Gap
- K6CdTe4: 2.51 eV
- ZnSe0.5Te0.5: 2.3 eV